CsSn2Br5 has a 3.3 eV band gap.

La3SnGa5O14 is a wide-gap material whose band gap is 4.6 eV.

The band gap of UPd2Sn is 0 eV, as it is metallic.

CeIrSn is a metal (Eg = 0 eV).

K2ZnSn2Se6 possesses a band gap of 1.71 eV.

For Cs2SnCl4.25Br1.75, the band gap is about 3.77 eV.

Cu2ZnSnS1.84Se2.16 (Eg = 1.27 eV) is a semiconductor.

UPdSn is a metallic conductor, and has no band gap.

PbSnS3 is known to have a band gap of 1.05 eV.

Take the band gap of Sr2SnS5 to be 2.38 eV.